Reported measurements

As measured, LiIO3 (Pna21) is found to have a unit cell of a = 9.4 Å, b = 5.85 Å, c = 5.29 Å, 14.6 Å³ per atom.

As measured, GaPO4 (P3121) is found to have a unit cell of a = 4.9 Å, c = 11.05 Å.

Ba2UP2O10 (C2/m, 293 K) was studied experimentally, and its unit cell equals 15.4 Å³ per atom.

BaDyFe2O5 (Pmma) was studied experimentally, and its unit cell equals a = 8.05 Å, b = 3.85 Å, c = 7.55 Å, 13.0 Å³ per atom.